Table 1. Band-gap energy of some solids
Material	$E_g$ (eV)
AgCrO₂	1.68
Ag	0
MgAgSb	0.16
Ag₇PbP₃S₁₂	2.09